Going from AgBi3S5 to Ag2BaSiSe4, the gap rises from 0.6 eV to 1.83 eV.

AgLa3GeS7 is characterized by a gap of 2.5 eV.

For AgF2, $E_g$ = 2.2 eV.

Cu0.2Ag0.8InTe2 is known to have a gap of approximately 0.93 eV.

AgIn2 is metallic, so its gap is 0 eV.